The band gap in FeOCl amounts to 1.9 eV. Nb₃Se₅Cl₇ has a band gap of approximately 1.49 eV. Ba₄Ge₃S₉Cl₂ and Ba0.999Eu0.001ClI have band gaps of 2.91 and 6.26 eV, respectively. Cd₂P₃Cl (E_g = 1.87 eV) is a semiconductor. Cs₄Cd(BiCl₆)₂ is a wide-gap material. Its band gap is around 3.2 eV.